Experimental results

Experiment gives CePO4 (P21/c, powder, monoclinic (monazite type)) a highest zone-centre phonon of 1090 cm⁻¹.
Experiments find that Mo1.16W0.84Se4 (P63/mmc, 9 layers, 300 K) has a highest zone-centre phonon of 348 cm⁻¹.
Experiments find that Cs2PtCl6 (Fm-3m, powder) has a highest zone-centre phonon of 335 cm⁻¹.
Experiment gives CaSe (Fm-3m) a highest zone-centre phonon of 168 cm⁻¹.
Experiment gives Bi2Se3 (R-3m, rhombohedral alpha) a highest zone-centre phonon of 172 cm⁻¹.
Experiments find that CuMnO2 (C2/m, powder) has a highest zone-centre phonon of 679 cm⁻¹.
Experiment gives AlN (F-43m, film) a highest zone-centre phonon of 646 cm⁻¹.
Experiments find that TbVO4 (I41/amd) has a highest zone-centre phonon of 885 cm⁻¹.